| Crystal | $E_g$ (eV) |
|---|---|
| YCuOSe | 2.58 |
| SrY₂S₄ | 3.1 |
| YNi₅ | 0 |
| Y₃Ru₄Ge₁₃ | 0 |
| Y₂AlGe₃ | 0 |
| Re₂Y | 0 |